Some typical values of the band-gap energy are 3.05 eV for LiBa₂InS₄, 3.98 eV for Li₂HfTeO₆, 4.0 eV for Li₄WO₅ and 3.0 eV for LiBi₄Nb₃O₁₄.